| Compound | Eg (eV) |
|---|---|
| HoNi0.92Sb | 0.15 |
| Ho | 0 |
| CsZnHoTe₃ | 2.12 |
| HoFeO₃ | 2.07 |
| Lu0.5Ho0.5VO4 | 3.68 |
| HoNbO₄ | 4.93 |